U₃Sb₄Rh₃ is a metallic conductor, and has no band gap.

Eg(Ca6Sb0.94Bi1.06N2) = 1.1 eV.